It takes 1.4 eV to lift an electron across the band gap of CuAgZnSnS₄. The valence and conduction bands of La5Cu6.33O4S7 are separated by 2.0 eV.